Take the band gap of CdTe to be approximately 1.48 eV. Eg(CsCdBr3) = 4.1 eV. The band gap in CdSiP2 amounts to approximately 2.2 eV. With a band gap of approximately 2.4 eV, CsCdCeSe3 is a semiconductor. Cd12Ge17B8O58 has a 4.27 eV band gap. K2Cd2Te3 has a 1.93 eV band gap.